The forbidden gap is 0 eV for USb and 0 eV for USi3.